compound	value (experimental) [1e-3 A^2]
CoSi (P213): EXAFS Debye-Waller factor (mean-square spread of the distance, thermal plus static) of the first-shell Co-Si pair at room temperature in unsubstituted CoSi, the x = 0 reference of a CoSi1-xGex series; absolute value, +/-0.8	5.9
CoSi (P213): EXAFS Debye-Waller factor (mean-square spread of the distance, thermal plus static) of the nearest Co-Co pair at room temperature with 10% of the Si in CoSi replaced by Ge; absolute value, +/-0.2, up from 3.2 in pure CoSi	3.9